{"formula": "Na5Al3F14 (P4/mnc, at 589 nm, in the basal plane)", "source": "measured", "refractive index": 1.349}